The band gap in Ca0.999Eu0.001MgSi2O6 amounts to 7.9 eV. The band gap in Cd0.56Mg0.44Se amounts to 2.7 eV.